Laboratory data

Researchers measured LaOBr (P4/nmm) and found that its Ce3+ Stokes shift is 0.43 eV.